| formula | work function [eV], measured |
|---|---|
| Au (Fm-3m, surface, fcc) | 5.3 |